Values from experiment

[lab-measured] MnPH7C3NO5 (P21/c, 293 K): unit cell = 9.28 Å³ per atom
[lab-measured] NiAg2O2 (R-3m): unit cell = a = 2.919 Å, c = 24.031 Å, 11.82 Å³ per atom